Consider GaAs0.6P0.4, which has a band gap of 1.91 eV. The accepted value for the band gap of KSnAs is about 0.65 eV.